With a band gap of about 4.0 eV, CuB2O4 is a wide-gap material.

What is the band gap of Li3CuO3? It is 0.88 eV.

The band gap is 3.04 eV in Cu2ZnSiS4, against 2.44 eV in CsCuPSe3.

Another example is EuScCuS3, with a band gap of 1.63 eV.

LiVCuO4 is characterized by a band gap of approximately 2.15 eV.

The conduction band of Ba3In2O5Cu2S0.5Se1.5 lies about 1.44 eV above its valence band.

For Hf3Fe(CuS4)2, the band gap is 0.22 eV.

Another example is RbTb2CuSe4, with a band gap of approximately 1.62 eV.

Cu3YS3 ($E_g$ = 1.78 eV) is a semiconductor.